Consider (Al0.11Ga0.89)2O3, which has a band gap of 4.88 eV.

Ti3AlC2 is a metal (Eg = 0 eV).

Al2Cu has a band gap of 0 eV. It is a metal.

Si4Al2O2N6 has a band gap of around 6.2 eV.

The band gap of YbAl3 is 0 eV, as it is metallic.

For HfAl3, the band gap is zero.

With a band gap of about 7.08 eV, GdAl3(BO3)4 is an insulator.

The accepted value for the band gap of Y4AlSiNO8 is around 4.56 eV.

Al2NpPd5 is a metal (Eg = 0 eV).

LaNiAl has no band gap: it is a metal.